Task: give the experimental result for CeAuAl3 (I4mm, powder, tetragonal BaNiSn3-type, for Ce, 0.3 K).
Answer: ordered moment 1.1 μB

Q: What ordered moment has been measured for Pr2CuO4 (I4/mmm, an induced moment, at a low temperature, by neutron diffraction, on a single crystal, for Pr)?
A: 0.08 μB.

Task: give the experimental result for UCuPO (P4/nmm, powder, for U, 2 K).
Answer: ordered moment 2.4 μB

Task: give the experimental result for CeZn (Pm-3m, at 8 K, by neutron diffraction, on a single crystal, for Ce).
Answer: ordered moment 1.9 μB

Task: give the experimental result for KFeS2 (C2/c, for Fe).
Answer: ordered moment 2.4 μB

Q: What ordered moment has been measured for CeSb (Fm-3m, for Ce)?
A: 2.1 μB.

Task: give the experimental result for BaFe2(PO4)2 (R-3, powder, for Fe).
Answer: ordered moment 5 μB

Task: give the experimental result for Ni3Fe (Pm-3m, for Fe).
Answer: ordered moment 3 μB

Task: give the experimental result for Sr2CrOsO6 (R-3, powder, for Os, 2 K).
Answer: ordered moment 0.73 μB

Q: What ordered moment has been measured for YVO3 (Pnma, low-temperature perovskite phase (below 75 K), for V)?
A: 1.7 μB.

Task: give the experimental result for LaNi3.5Mn1.5 (P6/mmm, for Ni).
Answer: ordered moment 0.09 μB

Q: What ordered moment has been measured for KMnSb (P4/nmm, powder, for Mn, 11 K)?
A: 4 μB.

Task: give the experimental result for Co2Ti0.6V0.4Al (Fm-3m, for Co).
Answer: ordered moment 0.5 μB

Task: give the experimental result for Mn6RhPt (Pm-3m, for Mn, 77 K).
Answer: ordered moment 3.5 μB

Task: give the experimental result for CoV2O4 (Fd-3m, spinel, ferrimagnetic, for Co, 5 K).
Answer: ordered moment 3 μB

Task: give the experimental result for YbMnO3 (P63cm, hexagonal manganite, for Yb, 2 K).
Answer: ordered moment 1.8 μB

Task: give the experimental result for U2Ni2Sn (P4/mbm, for U).
Answer: ordered moment 1.1 μB

Q: What ordered moment has been measured for BaCoO3 (P63/mmc, powder, hexagonal, chains of face-sharing CoO6 octahedra, for Co)?
A: 0.53 μB.

Task: give the experimental result for Li2Fe(SO4)2 (P21/c, powder, for Fe, 1.85 K).
Answer: ordered moment 3.2 μB

Task: give the experimental result for Co2Ti0.2Nb0.8Al (Fm-3m, for Co).
Answer: ordered moment 0.94 μB

Task: give the experimental result for Cu2Te2Br2O5 (P-4, for Cu, 2 K).
Answer: ordered moment 0.4 μB

Q: What ordered moment has been measured for ErMgSn (I4/mmm, powder, for Er, 2 K)?
A: 7.9 μB.

Task: give the experimental result for SrCo1.92Ni0.08As2 (I4/mmm, for Co, 2 K).
Answer: ordered moment 0.064 μB

Task: give the experimental result for La2CoPtO6 (P21/c, powder, monoclinic double perovskite, for Co, 12 K).
Answer: ordered moment 2.8 μB

Task: give the experimental result for LiYbO2 (I41/amd, at 0.27 K, by neutron diffraction, on a polycrystal, for Yb).
Answer: ordered moment 1.3 μB

Task: give the experimental result for CeMnAsO (P4/nmm, powder, for Ce, 2 K).
Answer: ordered moment 1.1 μB

Task: give the experimental result for MnSi (P213, cubic B20, for Mn, 0 K).
Answer: ordered moment 0.4 μB

Q: What ordered moment has been measured for NiI2 (R-3m, at 4.2 K, for Ni)?
A: 1.6 μB.

Q: What ordered moment has been measured for BaFe2As2 (Fmmm, orthorhombic antiferromagnetic, for Fe)?
A: 0.87 μB.

Task: give the experimental result for NdMn4.5Fe1.5Ge6 (P6/mmm, for Mn, 30 K).
Answer: ordered moment 2.3 μB

Task: give the experimental result for AgNiO2 (P6322, powder, 2H delafossite, charge-ordered tripled cell, for Ni, 4 K).
Answer: ordered moment 1.6 μB

Task: give the experimental result for CaMn(GeO3)2 (C2/c, powder, for Mn, 2 K).
Answer: ordered moment 4.2 μB